Laboratory data

- NaHg (Cmcm): unit cell (experimental) a = 7.19 Å, b = 10.79 Å, c = 5.21 Å, 25.3 Å³ per atom
- Te (P3121, powder): unit cell (experimental) a = 4.46 Å, c = 5.93 Å
- Cu4SnS4 (P21/c, 170 K): unit cell (experimental) 18.7 Å³ per atom
- ScPtAl (Pnma, 295 K): unit cell (experimental) a = 6.43 Å, b = 4.29 Å, c = 7.55 Å